Experimental results

LiGa (Fd-3m): Activation energy for Li+ hopping through a Li vacancy bound to a Li-on-Ga antisite (migration barrier of the trapped vacancy, against 0.13 eV for the free one) in β-LiGa with 50.0 at.% Li | measured | value 0.064 eV
Ni (Fm-3m): Experimental heat of solution of Cu in fcc Ni in the dilute limit, per Cu atom, relative to the pure metals (positive means endothermic) | measured | value 0.09 eV
GaSe (R3m): Height above the valence-band top of the shallower of two acceptor levels found in Li-doped p-type GaSe (0.02 to 0.21 at.% Li; Li site not stated, and the abstract does not assign this level to Li itself) | measured | value 0.04 eV
Au (Fm-3m, powder): Formation enthalpy of one Au monovacancy in gold, fitted to the excess thermal expansion of the unit cell up to the melting point (positive: energy is needed to create the vacancy); uncertainty 0.2 eV | measured | value 0.9 eV
InP (F-43m): Energy of the Hf-related level HfC in dilute Hf-doped n-type InP, relative to the conduction band edge (negative means below it); one of three Hf-related levels, not the one attributed to isolated substitutional Hf | measured | value -0.12 eV
SiC (P63mc, 4-layer polytype): Depth of the acceptor-like deep level of tungsten below the conduction-band edge in n-type 4H-SiC (Ec minus level; positive means inside the gap), for dilute implanted W | measured | value 1.43 eV
Na3ClO (Pm-3m, polycrystal): Arrhenius activation energy of Na+ conduction in nominally undoped, melt-solidified and annealed Na3OCl, a conduction usually ascribed to Na-vacancy hopping; it is an apparent barrier (positive), which may include vacancy formation and grain-boundary contributions besides vacancy migration | measured | value 0.63 eV
BiClO (P4/nmm, nanostructure): Indirect band gap of BiOCl at 0.4 GPa, the starting point of a compression run in which the gap narrows to 2.81 eV at 44 GPa | measured | value 3.44 eV
SiO2 (P3221): Photon energy of the optical absorption band that neutral oxygen vacancies (Si-Si bonds) add to alpha-quartz; the band's nominal peak position, a transition energy of the defect and not a shift of the band gap | measured | value 7.6 eV
PbSe (Fm-3m, film, 77 K): Dilatation deformation potential Dd of the L-point band gap (conduction minus valence band) under biaxial (111) strain, per unit strain. The gap of the [111] valley shifts by Dd*(2*e_inplane + e_normal) + Du*e_normal, tensile strain positive; positive Dd means the gap widens as the volume grows | measured | value 6.1 eV
GaN (P63mc, film): Acceptor level (0/-) of dilute Cd on the Ga site in wurtzite GaN, as its height above the valence band maximum | measured | value 0.55 eV
BaSnO3 (Pm-3m, film): Reduction enthalpy of BaSnO3: the enthalpy to form one doubly charged O vacancy and two conduction electrons, releasing half an O2 molecule (positive means it costs energy; uncertainty 0.10 eV; data from 900 to 1000 K) | measured | value 3.57 eV
CdTe (F-43m, film, 10 nm, 1.6 K): Valence-band shear deformation potential b of CdTe, from the slope of the light-hole minus heavy-hole exciton splitting against (001) biaxial strain e from -0.06% to -0.35% in 10 nm quantum wells. Convention: splitting = 2b(1+2C12/C11)e + constant, with e positive in tension (uncertainty 0.11 eV) | measured | value -0.94 eV
Na (Im-3m, polycrystal, 295 K): Bulk plasmon energy of bcc Na at a pressure of 42.8 GPa, extrapolated to zero wavevector, up from 5.82 eV at 1.0 GPa (screened by the ion cores, so not the unscreened Drude value) | measured | value 8.3 eV
SiC (P63mc, film, 4H): activation energy for formation of Z1/2 and EH6/7 centres, attributed to neutral carbon vacancy | measured | value 4.6 eV
In2O3 (R-3c, powder): Band gap of the unchanged corundum-type R-3c In2O3 (+/-0.3 eV), against 2.87 eV for the Pbcn polymorph measured in the same way | measured | value 3.1 eV